Table 1. Bandgap of some solids
Material	$E_g$ (eV)
Sr0.98Ba0.02SnO3	3.97
Sr₂WO₅	4.0
Sr0.95La0.05TiO3	3.02
Sr₃BiN	0.89
SrRu₄Sb₁₂	0
SrRu₂As₂	0